The accepted value for the gap of Sn0.97Ni0.03O2 is approximately 3.76 eV.

Li0.062Ni0.938O is a wide-gap material. Its gap is 3.89 eV.

The gap in Li2GeTeO6 amounts to 4.65 eV.

Li0.016Ni0.984O ($E_g$ = 3.85 eV) is a wide-gap material.

The accepted value for the gap of strontium magnesium tungstate is approximately 3.6 eV.

LaTaO2N ($E_g$ = 1.9 eV) is a semiconductor.